Lu0.5Sc0.5FeO3 has a wider band gap (1.75 eV) than NaScTe₂ (1.2 eV).